Experimental results

composition	elastic constant C33 (measured) [GPa]
TiSi2 (Fddd)	413
ZrSiO4 (I41/amd)	490
Ca5P3O12F (P63/m)	186
GaAsO4 (P3121)	104
Ca3TaGa3Si2O14 (P321, 296 K)	227
Ca0.96Na0.04Al1.96Si2.04O8 (P-1)	164
ZrAl3 (I4/mmm, 295 K)	208
BaBrF (P4/nmm)	55
Ga2O3 (C2/m)	347
AgGaS2 (I-42d, chalcopyrite)	75
TiO2 (P42/mnm, 300 K)	484
LuPO4 (I41/amd)	382